Bandgap
- zinc selenogallate (ZnGa2Se4): 2.2 eV
- PrLuSe3: 1.56 eV
- Zn0.25Mn0.75Ga2Se4: 2.52 eV
- ytterbium(II) selenide (YbSe): 1.35 eV
- Ga0.997B0.003Se: 1.96 eV
- RbH3(SeO3)2: 4.84 eV